Silver gallium germanium sulfide is known to have a gap of around 2.8 eV.

The valence and conduction bands of CsGaSe3 are separated by 2.17 eV.

Take the gap of In1.2Ga0.8HgSe4 to be 1.79 eV.

Lithium gallium nitride ($E_g$ = 4.15 eV) is a wide-gap material.

InGaZn9O12 and Ga1.8In0.2O3 have gaps of 3.02 and 4.36 eV, respectively.